Fe5Si3
Band gap: 0 eV

IrSiY
Band gap: 0 eV

URhSi
Band gap: 0 eV

IrSi3As3
Band gap: 1.2 eV

Yb2AlSi2
Band gap: 0 eV

cerium monosilicide (CeSi)
Band gap: 0 eV